Band gap
- Zr3Sn: 0 eV
- GeZr3: 0 eV
- BaHf0.057Zr0.943S3: 1.87 eV
- Li0.02Mg0.99Zr0.99N2: 2.0 eV
- NaZrCuS3: 1.4 eV
- Zr2Ru3Si4: 0 eV
- Zr2Ir: 0 eV
- Ti0.95Zr0.05O2: 2.81 eV
- ZrI2: 0.1 eV
- Zr3N4 (I-43d): 1.6 eV